Laboratory data

compound, source, unit cell
"C8H10MnN12 (P-1, 100 K)", experimental, 10.4 Å³ per atom
"Eu2O2Se (P-3m1, 100 K)", experimental, c = 6.88 Å
"Mg2SiO4 (Pnma, 295 K)", experimental, "a = 10.2 Å, b = 5.98 Å, c = 4.75 Å, 10.4 Å³ per atom"
"CoP2H11C3NO8 (P-1, 293 K)", experimental, 8.7 Å³ per atom
"Ag2C2O3N5H8S2Cl (P-1, 173 K)", experimental, 12.2 Å³ per atom
Sb2Se3 (Pnma), experimental, "a = 11.77 Å, b = 3.96 Å, c = 11.62 Å, 27.1 Å³ per atom"
"Rb6Nb4S25 (C2/c, 150 K)", experimental, "a = 36.87 Å, b = 8.12 Å, c = 12.52 Å"
"SmCoPO (P4/nmm, powder)", experimental, "a = 3.88 Å, c = 8.07 Å"
"MnC4N6 (Pnnm, 123 K)", experimental, "a = 6.11 Å, b = 7.27 Å, c = 7.56 Å, 15.3 Å³ per atom"
Na5Fe3F14 (P42212), experimental, "a = 7.34 Å, c = 10.4 Å, 12.8 Å³ per atom"
Ba0.4Sr0.6MoO4 (I41/a), experimental, a = 5.47 Å
CsAlNiF6 (Fd-3m), experimental, a = 10.06 Å
"Nd0.7Gd0.3AlO3 (Pnma, 295 K)", experimental, a = 5.29 Å
Lu1.65Ni21B6 (Fm-3m), experimental, a = 10.63 Å
PrFeSi2 (Cmcm), experimental, "a = 4.1 Å, b = 17.04 Å, c = 4.02 Å, 17.5 Å³ per atom"
"In2Ni3S2 (R-3m, powder)", experimental, "a = 5.37 Å, c = 13.54 Å"